LaIn₄Au₂ is a metal (Eg = 0 eV). Consider K₂Au₄CdS₄, which has a gap of 2.79 eV.